| Crystal | Gap (eV) |
|---|---|
| PrFeO3 | 1.99 |
| Lu(FeGe)2 | 0 |
| FeAsSe | 0.6 |
| YIG (Y3Fe5O12) | 2.8 |
| YFe4P12 | 0 |
| Al0.4Ga0.6Sb | 1.16 |
| PdGa5 | 0 |
| GaNb4Se8 | 0.12 |
| UPtGa | 0 |
| gallium(III) fluoride (GaF3) | 9.8 |